RbZn4As3 ($E_g$ = 0.58 eV) is a semiconductor.

It takes about 3.23 eV to lift an electron across the band gap of Rb2InP2S7.